Some typical values of the forbidden gap are 1.88 eV for Gd2Ti2S2O5, 3.55 eV for BaNb2P2O11, 3.0 eV for cadmium metastannate and 4.75 eV for Sr5Ta4O15.